The band gap of Pd3Bi2Se2 is 0 eV, as it is metallic. LaPd2Sb2 is a metal, with no band gap. CePd2Al3 is a metal, with no band gap. The band gap of UPd2Al3 is 0 eV, as it is metallic. What is the band gap of PdSn2? It has none, as it is a metal. For P2Pd3S8, the band gap is around 2.12 eV. PdGa5 is metallic, so its band gap is 0 eV. CaPd2As2 is a metallic conductor, and has no band gap. What is the band gap of BaPd2As2? It has none, as it is a metal. For Ta2PdSe6, the band gap is zero.